scandium sesquiselenide
Band gap: 2.13 eV

B4Ru4Sc
Band gap: 0 eV

EuScCuS3
Band gap: 1.63 eV

Pr4Se3O4
Band gap: 1.87 eV